The band gap in LiMgVO4 amounts to approximately 3.43 eV. BaFMgBi has a band gap of 0.9 eV. AgMg3 has no band gap: it is a metal. The valence and conduction bands of magnesium phosphide are separated by around 1.6 eV.